Laboratory data

[experimental] TiSi2 (Fddd, powder, along a): Compression of the a axis (8.27 A) of C54 TiSi2 under hydrostatic pressure: linear modulus Ba = -a dP/da, the inverse of the linear compressibility (positive: the axis shortens): value = 3.18 Mbar
[experimental] Fe (Im-3m, 1428 K): Tetragonal shear constant C' = (C11 - C12)/2 of iron after the change from bcc to fcc (gamma), at 1428 K and ambient pressure; the value for the fcc phase itself, not a difference: value = 0.16 Mbar